Values from experiment

compound, source, value [cm-1/%]
"C (P63/mmc, monolayer, graphene monolayer): 2D peak shift per uniaxial strain (not pressure), 514 nm excitation, substrate Poisson ratio 0.33", experimental, -64
"C (P63/mmc, monolayer, monolayer graphene): uniaxial strain coefficient (not pressure) of G- (E2g component parallel to strain), tension", experimental, -31.4
"P (Cmce, few layer, orthorhombic black phosphorus): strain coefficient (not pressure) of Ag2 Raman mode, uniaxial tensile strain along armchair", experimental, 1.61
"P (Cmce, few layer, orthorhombic black phosphorus): strain coefficient (not pressure) of B2g Raman mode, uniaxial tensile strain along zigzag", experimental, -4.65
"C (P63/mmc, monolayer, graphene monolayer): G- shift per uniaxial strain (not pressure), transverse contraction set by substrate Poisson ratio 0.33", experimental, -31.7
"P (Cmce, few layer, orthorhombic black phosphorus (A17), 300 K): uniaxial strain coefficient (not pressure) of first Ag mode, tensile strain 34 deg from armchair", experimental, -1.1
"C (P63/mmc, few layer, 2 layers, Bernal (AB) stacked bilayer): 2D peak average shift per percent equibiaxial strain (strain, not pressure, coefficient)", experimental, -154.3
"C (P63/mmc, monolayer, monolayer graphene): magnitude of 2D band shift per percent uniaxial strain (strain, not pressure, coefficient); band rises under compression", experimental, 60